Another example is Sr5Nb4O15, with a bandgap of 4.04 eV. The accepted value for the bandgap of SrSe is around 3.81 eV. SrCuSF is characterized by a bandgap of about 3.1 eV. Sr2ZnO2Cl2 (Eg = 3.66 eV) is a wide-gap material. What is the bandgap of Sr0.25Pb1.75GeSe4? It is 1.45 eV. SrGe3 is a metal (Eg = 0 eV).